Measured properties

SrTiO3 (Pm-3m, cubic perovskite) | experimental | bulk modulus 177 GPa
Li15Si4 (I-43d, powder, 295 K) | experimental | bulk modulus 28.4 GPa
CsI (Pm-3m, 295 K) | experimental | bulk modulus 12.6 GPa
KSrPO4 (Pnma, powder, orthorhombic) | experimental | bulk modulus 60 GPa
CaS (Fm-3m) | experimental | bulk modulus 64 GPa
Ca(FeO2)2 (Pnma, powder) | experimental | bulk modulus 181 GPa
CaMnO3 (Pnma, powder, orthorhombic perovskite) | experimental | bulk modulus 171 GPa
CaCO3 (Pnma, powder, aragonite, 298 K) | experimental | bulk modulus 65.4 GPa
CeB6 (Pm-3m) | experimental | bulk modulus 191 GPa
Be (P63/mmc, hcp) | experimental | bulk modulus 112 GPa
Nd2Sn2O7 (Fd-3m, polycrystal) | experimental | bulk modulus 199 GPa
CsCuCl3 (P6522, powder, distorted hexagonal perovskite, 300 K) | experimental | bulk modulus 17 GPa
CaSe (Fm-3m) | experimental | bulk modulus 51 GPa
HgGa2S4 (I-4, powder, defect chalcopyrite) | experimental | bulk modulus 48.1 GPa
Ti0.676Zr0.324 (P63/mmc, hcp alpha phase, 297 K) | experimental | bulk modulus 87.1 GPa
Fe3S (I-4, powder, 295 K) | experimental | bulk modulus 150 GPa
CeRh2Si2 (I4/mmm, powder, 295 K) | experimental | bulk modulus 139 GPa
Ba0.42Ni4Sb8.2Sn3.8 (Im-3, 98% dense, 295 K) | experimental | bulk modulus 75.63 GPa
InSb (F-43m, 300 K) | experimental | bulk modulus 46.6 GPa
SmGdO3 (C2/m, powder, monoclinic B-type, 300 K) | experimental | bulk modulus 132 GPa
UAl3Pd2 (P6/mmm, powder, 295 K) | experimental | bulk modulus 159 GPa
MoS2 (R3m, 3-layer polytype, powder, 300 K) | experimental | bulk modulus 49 GPa
NaV(SiO3)2 (C2/c) | experimental | bulk modulus 114.7 GPa
Zr (P6/mmm) | experimental | bulk modulus 104 GPa
AlNi3 (Pm-3m) | experimental | bulk modulus 171 GPa
SnTe (Fm-3m) | experimental | bulk modulus 37.8 GPa
Gd (P63/mmc, polycrystal, 300 K) | experimental | bulk modulus 38.1 GPa
Ca5P3O12.3Cl0.7H0.3 (P63/m) | experimental | bulk modulus 93.1 GPa
Fe0.81Ga0.19 (Im-3m, 295 K) | experimental | bulk modulus 182 GPa
FeSb2O4 (P42/mbc, powder, 298 K) | experimental | bulk modulus 49 GPa
GaF3 (R-3c, powder) | experimental | bulk modulus 28 GPa
Ti2SnC (P63/mmc, powder, 211 MAX phase, hexagonal, 300 K) | experimental | bulk modulus 152 GPa